AlPt is metallic, so its band gap is 0 eV. For PtBiTe, the band gap is zero.